CeRu4P12 and LaZn3P3 have band gaps of 0.08 and 0.4 eV, respectively.

ScP exhibits a band gap of 1.1 eV.

KP15 is a semiconductor with a band gap of 1.8 eV.

PdPAs has a 0.45 eV band gap.

Cd3P2 has a 0.55 eV band gap.

Li3AlP2 is known to have a band gap of around 2.75 eV.

With a band gap of 2.08 eV, CsPbPSe4 is a semiconductor.

CuP2 is characterized by a band gap of approximately 1.55 eV.

The conduction band of P (black) lies around 0.3 eV above its valence band.